Some typical values of the band gap are 2.46 eV for Ba2ThS6, 1.43 eV for Ba2AsSbSe5, 0 eV for BaSn5, 0.25 eV for BaFe2Se3, 1.36 eV for Ba2YInTe5 and 1.55 eV for Ba2BiInS5.